The band gap in Ga0.75In0.25Sb amounts to 0.5 eV.

CdGa₂Se₄ exhibits a band gap of 2.43 eV.

For LaGaO₃, Eg = 4.4 eV.

For Co₂MnGa, the band gap is zero.

With a band gap of 1.47 eV, GaCuO₂ (Pna21) is a semiconductor.

The band gap in Ga0.999Eu0.001N amounts to 3.39 eV.